It takes 1.93 eV to lift an electron across the band gap of thallium gallium diselenide. The band gap of tungsten(IV) selenide is 1.2 eV. SnTe(PbSe)4 is a narrow-gap material whose band gap is around 0.14 eV. Fe0.17ZrSe2 has a band gap of approximately 0.43 eV.